AgAlSnSe4
Band gap: 1.85 eV

thallium monoselenide
Band gap: 0.74 eV

Li2BaSiSe4
Band gap: 2.47 eV

Rb2CdP2Se6
Band gap: 2.58 eV

Ga0.997B0.003Se
Band gap: 1.96 eV

zirconium(IV) selenide
Band gap: 1.2 eV